For Mg2Ge0.2Si0.8, the bandgap is around 0.79 eV. The bandgap of uranium digermanide is 0 eV, as it is metallic. CuY3GeS7 has a 2.12 eV bandgap. The bandgap of Mo3Ge is 0 eV, as it is metallic. GeSnS3 has a 2.23 eV bandgap. Consider GePb4Se5, which has a bandgap of 0.35 eV. For Na8Mn2(Ge2Se6)2, Eg = 1.95 eV. Si0.096Ge0.882Sn0.022 has a bandgap of 0.74 eV. Another example is Ge8Sb2Te11, with a bandgap of about 0.58 eV. For Ag2PbGeS4, Eg = 1.68 eV.